The bandgap of LaGaO₃ is approximately 4.4 eV.

The bandgap in Pb₂Pd(SeO₃)₂Cl₂ amounts to 1.96 eV.

The valence and conduction bands of Pb₂Nb₂Se₄O₁₅ are separated by around 3.15 eV.

How wide is the bandgap in Li₂MgGeO₄? It's about 5.47 eV.

YbAlO₃ has a 5.0 eV bandgap.

Li₂RuO₃ is known to have a bandgap of 0.11 eV.